By experiment, one obtains for Bi4Cl3IO4 (P4/nmm, optical absorption edge) a band gap of 2.2 eV.

By experiment, one obtains for In(OH)3 (Im-3, powder, cubic, UV-vis diffuse reflectance) a band gap of 5.0 eV.

By experiment, one obtains for GaAs (P63mc, nanostructure, wurtzite, 7 K) a band gap of 1.5 eV.

Measurements on Cs2Ga2S5 (C2/c, powder, diffuse reflectance) yield a band gap of 2.9 eV.

By experiment, one obtains for Bi1.5Sb0.5YO4Cl (P4/mmm, diffuse reflectance) a band gap of 2.1 eV.

Measurements on PbCl2 (Pnma, probably a direct gap, at an unstated temperature, from optical spectra, on microcrystals embedded in NaCl) yield a band gap of 4.9 eV.

Measurements on BaCu2SnS4 (P3221, UV-vis diffuse reflectance) yield a band gap of 1.9 eV.

Measurements on MnPSe3 (R-3, rhombohedral van der Waals layered, optical absorption) yield a band gap of 2.3 eV.

By experiment, one obtains for Mo2SBr2 (Cmcm, scanning tunnelling spectroscopy, 292 K) a band gap of 1.6 eV.

Measurements on CdS (P63mc, film, hexagonal, optical absorption) yield a band gap of 2.4 eV.

Measurements on CrCl3 (R-3, monolayer, 2D monolayer of edge-sharing CrCl6 octahedra, scanning tunnelling spectroscopy, 4.3 K) yield a band gap of 2.7 eV.

Measurements on CuAlSe2 (I-42d, 295 K) yield a band gap of 2.7 eV.

Measurements on KSbS2 (C2/c, polycrystal, database entry flagged as not calculated, 300 K) yield a band gap of 1.7 eV.

By experiment, one obtains for ZnTe (F-43m, 298 K) a band gap of 2.3 eV.

By experiment, one obtains for GaAs (F-43m, zincblende, modulated photoreflectance, 300 K) a band gap of 1.4 eV.

By experiment, one obtains for LaErS3 (Pnma, diffuse reflectance) a band gap of 1.6 eV.